Cu3YTe3
Bandgap: 0.72 eV

PbBi0.4Sb1.6Te4
Bandgap: 0.16 eV

YbTe
Bandgap: 1.8 eV

Cd0.908Zn0.092Te
Bandgap: 1.56 eV

ZnTe
Bandgap: 2.26 eV

TlFeTe2
Bandgap: 0.42 eV